Table 7. Bandgap of some solids
Material	Eg (eV)
zirconium triselenide	1.1
BaCdGeSe₄	1.77
CsCuPSe₃	2.44
thallium gallium diselenide	1.93
cadmium selenogallate (CdGa₂Se₄)	2.43
Tl₂SiSe₃	2.1
CuAuSe₄	0.52
copper diselenide (CuSe₂)	0
La₂SnSe₅	1.65
K₂HgSnSe₄	2.01